Eg(Li3CaMnN3) = 1.19 eV.

Ca2ZnN2 is a semiconductor. Its forbidden gap is approximately 1.6 eV.

The valence and conduction bands of Ca12Al14O33 are separated by approximately 7.0 eV.

The accepted value for the forbidden gap of Ca2CuO2Cl2 is 2.04 eV.